Experimental results

Co2Fe0.9Cr0.1Si (Fm-3m, cubic L2_1 Heusler, 5 K) by measurement -> saturation moment per atom 1.4 μB
EuPd3S4 (Pm-3) by measurement -> saturation moment per atom 0.46 μB
Fe0.5Co0.5 (Im-3m) by measurement -> saturation moment per atom 2.4 μB
MnNi0.9Cu1.1Sb (F-43m, LiMgPdSb-type cubic Heusler, 5 K) by measurement -> saturation moment per atom 0.89 μB
La0.7Sr0.3MnO3 (R-3c, perovskite) by measurement -> saturation moment per atom 0.74 μB
Sr2CoSi2O7 (P-421m, 2 K) by measurement -> saturation moment per atom 0.29 μB
LuFe2 (Fd-3m, 4.2 K) by measurement -> saturation moment per atom 0.99 μB
Ba2NiReO6 (Fm-3m) by measurement -> saturation moment per atom 0.1 μB
NdZnPO (R-3m, trigonal rhombohedral bilayer triangular lattice) by measurement -> saturation moment per atom 0.42 μB
Er(CoGe)2 (I4/mmm, in the basal plane, 1.85 K) by measurement -> saturation moment per atom 1.6 μB
CoS2 (Pa-3, 4.2 K) by measurement -> saturation moment per atom 0.29 μB
URhGe2 (Immm, 2 K) by measurement -> saturation moment per atom 0.19 μB
PuSb (Fm-3m, 5 K) by measurement -> saturation moment per atom 0.34 μB
NdAlGe (I41md, noncentrosymmetric tetragonal I4_1md, 2 K) by measurement -> saturation moment per atom 0.93 μB
CeAu2Ge2 (I4/mmm, ThCr2Si2-type tetragonal, 2 K) by measurement -> saturation moment per atom 0.37 μB
TiNiO3 (R-3, 1.5 K) by measurement -> saturation moment per atom 0.45 μB
HoAl2 (Fd-3m) by measurement -> saturation moment per atom 3.1 μB
Ni0.889Cr0.111 (Fm-3m, 5 K) by measurement -> saturation moment per atom 0.042 μB
CrBr3 (R-3, layered rhombohedral) by measurement -> saturation moment per atom 0.75 μB
MnCo2Ge (Fm-3m) by measurement -> saturation moment per atom 1.2 μB
SmMn2Ge2 (I4/mmm, powder, 1.5 K) by measurement -> saturation moment per atom 0.68 μB
CaCo1.86As2 (I4/mmm, in the basal plane) by measurement -> saturation moment per atom 0.11 μB
ZnFe5O8 (Fd-3m, 5 K) by measurement -> saturation moment per atom 0.72 μB
Mn2.703Fe0.297O4 (I41/amd, 10 K) by measurement -> saturation moment per atom 0.11 μB
FeCr2S4 (Fd-3m, normal spinel, 4.2 K) by measurement -> saturation moment per atom 0.27 μB
Ga1.04Fe1.96Mn1 (Pm-3m, 4.2 K) by measurement -> saturation moment per atom 1.3 μB
MnSn0.166667Ge0.166667C0.333333 (Pm-3m, 1.8 K) by measurement -> saturation moment per atom 0.14 μB
YMn6Sn4.14Ge1.86 (P6/mmm, in the basal plane, 1.8 K) by measurement -> saturation moment per atom 0.98 μB
CoPd (Fm-3m) by measurement -> saturation moment per atom 1.2 μB
Co1.3MnGa1.7 (F-43m, 5 K) by measurement -> saturation moment per atom 0.043 μB
Co2MnSi (Fm-3m, L2_1 Heusler, 5 K) by measurement -> saturation moment per atom 1.2 μB
CeCd0.7Sb2 (P4/nmm, tetragonal ZrCuSi2-type, 1.8 K) by measurement -> saturation moment per atom 0.39 μB